SrPd3O4 is a narrow-gap material with a bandgap of 0.22 eV. Pd1.25Te2 is a metal ($E_g$ = 0 eV).